For bismuth pyrotitanate (Bi₂Ti₂O₇), Eg = 3.0 eV. SrTiN₂'s bandgap is 1.63 eV.